| Compound | E_g (eV) |
|---|---|
| titanium disilicide | 0 |
| Cd₄SiSe₆ | 1.95 |
| HfSiS | 0 |
| Si0.068Ge0.916Sn0.016 | 0.71 |
| B₆Si | 0.5 |
| Lu₂Fe₃Si₅ | 0 |
| K₂EuSiSe₅ | 2.0 |
| yttrium orthosilicate (Y₂SiO₅) | 6.69 |
| Si₂Al₄O₄N₄ | 5.0 |
| europium(II) orthosilicate (Eu₂SiO₄) | 2.5 |